| Compound | Eg (eV) |
|---|---|
| BaMnSnS4 | 1.9 |
| AgPbSbS3 | 1.5 |
| tin(IV) sulfide (SnS2) | 2.2 |
| mercury thioindate | 2.0 |
| LaTmS3 | 1.6 |
| SrCdGeS4 | 2.6 |